Measured properties

In the laboratory, Cu2AsHO5 (P21/c, powder, 298.15 K) shows a standard entropy of 182 J/(mol K).
In the laboratory, Cs (Im-3m, 298.15 K) shows a standard entropy of 85.2 J/(mol K).
According to lab measurements, CsI3 (Pnma, 298.15 K) has a standard entropy of 235.2 J/(mol K).
According to lab measurements, MgCr2O4 (Fd-3m, polycrystal, 298.15 K) has a standard entropy of 118 J/(mol K).
According to lab measurements, Na2UO4 (Pbam, 298.15 K) has a standard entropy of 166 J/(mol K).
According to lab measurements, AgTlTe (Pnma, 298 K) has a standard entropy of 168.8 J/(mol K).
According to lab measurements, ZnTe (F-43m, 298.15 K) has a standard entropy of 81.94 J/(mol K).
In the laboratory, Mg(FeO2)2 (Fd-3m, 298.15 K) shows a standard entropy of 120.8 J/(mol K).
According to lab measurements, Al2Si4O10(OH)2 (P-1, 298.15 K) has a standard entropy of 239.4 J/(mol K).
According to lab measurements, Cr0.4286Te0.5714 (C2/m, 298.15 K) has a standard entropy of 41.87 J/(mol K).
In the laboratory, BaI2 (Pnma, 298.15 K) shows a standard entropy of 165.1 J/(mol K).
According to lab measurements, ZnCr2O4 (Fd-3m, 298.15 K) has a standard entropy of 127 J/(mol K).
In the laboratory, KBrO4 (Pnma, 298.15 K) shows a standard entropy of 170.1 J/(mol K).
In the laboratory, ThO2 (Fm-3m, 298.15 K) shows a standard entropy of 65.19 J/(mol K).
In the laboratory, KNO3 (Pnma, 298.15 K) shows a standard entropy of 133.1 J/(mol K).
According to lab measurements, PtTe2 (P-3m1, 298.15 K) has a standard entropy of 122 J/(mol K).
In the laboratory, PtS (P42/mmc, 298.15 K) shows a standard entropy of 55.1 J/(mol K).
According to lab measurements, Nd (P63/mmc, 298.15 K) has a standard entropy of 71.5 J/(mol K).
According to lab measurements, MnS (Fm-3m, 298.15 K) has a standard entropy of 78.2 J/(mol K).
According to lab measurements, FeS2 (Pnnm, 298.15 K) has a standard entropy of 53.91 J/(mol K).
In the laboratory, Mn (P4132, 298.15 K) shows a standard entropy of 34.91 J/(mol K).
According to lab measurements, Am (P63/mmc, 298.15 K) has a standard entropy of 55.4 J/(mol K).
According to lab measurements, Ag2CrO4 (Pnma, 298.15 K) has a standard entropy of 217.6 J/(mol K).
According to lab measurements, CoSO4 (Cmcm, 298.15 K) has a standard entropy of 118 J/(mol K).
In the laboratory, Li (Im-3m, 298.15 K) shows a standard entropy of 29.1 J/(mol K).
According to lab measurements, K2SnCl6 (Fm-3m, 298.15 K) has a standard entropy of 371 J/(mol K).
In the laboratory, Bi2Te3 (R-3m, polycrystal, 298 K) shows a standard entropy of 254.2 J/(mol K).
In the laboratory, GaAs (F-43m, 298.15 K) shows a standard entropy of 64.1 J/(mol K).
In the laboratory, Ag2SO4 (Fddd, 298.15 K) shows a standard entropy of 200.4 J/(mol K).
According to lab measurements, SnO2 (P42/mnm, 298.15 K) has a standard entropy of 51.81 J/(mol K).
According to lab measurements, Be3N2 (Ia-3, 298.15 K) has a standard entropy of 34.19 J/(mol K).
In the laboratory, Cr3C2 (Pnma, 298 K) shows a standard entropy of 85.5 J/(mol K).